In the laboratory, C14H12Cl6Si2 (P-1, 293 K) shows a unit cell of a = 6.433 Å, b = 8.624 Å, c = 9.584 Å.
According to lab measurements, ThCrB4 (Pbam) has a unit cell of a = 6.057 Å, b = 11.712 Å, c = 3.64 Å, 10.76 Å³ per atom.
In the laboratory, GaH9C2N2 (Cc, 173 K) shows a unit cell of 9.68 Å³ per atom.
According to lab measurements, YbBi2BrO4 (P4/mmm, powder) has a unit cell of a = 3.849 Å, c = 9.13 Å.
According to lab measurements, Cu10Sn3 (P63/m) has a unit cell of a = 7.313 Å, c = 7.87 Å, 14.02 Å³ per atom.
According to lab measurements, Ba2VSi2O8 (P4bm) has a unit cell of a = 8.483 Å, c = 5.25 Å, 14.53 Å³ per atom.
In the laboratory, Sb2Pd (Pa-3) shows a unit cell of a = 6.464 Å, 22.51 Å³ per atom.
According to lab measurements, Ba3CoNb2O9 (Pm-3m, 295 K) has a unit cell of a = 4.089 Å.
According to lab measurements, LiFeP (P4/nmm) has a unit cell of a = 3.696 Å.
According to lab measurements, C4H8O5N2 (P21/c, 190 K) has a unit cell of 9.10 Å³ per atom.
According to lab measurements, Li4Sr3Si2N6 (C2/m, 200 K) has a unit cell of a = 6.127 Å.
According to lab measurements, Ce3FeGaS7 (P63, powder) has a unit cell of a = 10.077 Å.
According to lab measurements, ZnWO4 (P2/c, 293 K) has a unit cell of b = 5.716 Å.
According to lab measurements, CsBaB7O12 (P21/c, 296 K) has a unit cell of 12.80 Å³ per atom.
In the laboratory, YMnO3 (Pmn21, orthorhombic perovskite, ferroelectric E-type phase, P2_1nm setting, 21 K) shows a unit cell of a = 5.246 Å, b = 5.83 Å, c = 7.33 Å.
According to lab measurements, Y2Mn2O7 (Fd-3m, 298 K) has a unit cell of a = 9.91 Å, 11.06 Å³ per atom.
According to lab measurements, Cu (Fm-3m, powder) has a unit cell of a = 3.613 Å.
According to lab measurements, Li6VCl8 (Fm-3m, powder, 295 K) has a unit cell of a = 10.294 Å.
According to lab measurements, Cs2AgBiBr6 (I4/m, tetragonal double perovskite) has a unit cell of c = 11.324 Å.
In the laboratory, Co2Ti0.8V0.2Sn (Fm-3m) shows a unit cell of a = 6.026 Å.
According to lab measurements, TbAl7Au3 (R-3c) has a unit cell of a = 8.033 Å, c = 20.965 Å, 17.75 Å³ per atom.
According to lab measurements, TiVGeC (P63/mmc, film) has a unit cell of c = 12.59 Å.
According to lab measurements, ErRh6Ge4 (P-6m2) has a unit cell of a = 7.147 Å.
According to lab measurements, Ca3Al2Si3O12 (Ia-3d, 103 K) has a unit cell of a = 11.84 Å, 10.37 Å³ per atom.